formula	unit cell (experimental)
NdP5O14 (P21/c, 280 K)	12.8 Å³ per atom
BiI (C2/m)	39.3 Å³ per atom
V4CoH4C4N2O10 (Cmcm, 163 K)	a = 14.31 Å, b = 7 Å, c = 11.45 Å, 11.5 Å³ per atom
Ni0.224Pt0.776 (Fm-3m)	a = 3.86 Å
V6O13 (C2/m)	a = 11.92 Å, b = 3.68 Å, c = 10.14 Å
C24H18BrN2O (P1, 113 K)	10.4 Å³ per atom
Ni1.7Mg0.3GeO4 (Fd-3m)	a = 8.22 Å
MnS (Fm-3m, powder)	a = 5.22 Å
SrBeH4O4 (I41/acd, 293 K)	a = 9.55 Å, c = 17.15 Å, 9.8 Å³ per atom
Fe2Co (Im-3m)	a = 2.87 Å
C6H7ON3S (P-1, 123 K)	9.8 Å³ per atom
Si0.8Ti0.244Ni2.956 (Pm-3m)	a = 3.54 Å
PdAu2F8 (P21/c)	14.4 Å³ per atom
H9C6S3I (P-1, 200 K)	13.9 Å³ per atom
H9RuC6N5Cl4O (P-1, 100 K)	13.1 Å³ per atom
YPt3 (Pm-3m)	a = 4.08 Å